## KBr (Fm-3m)
Experimental results
Eu2+ Stokes shift: 0.22 eV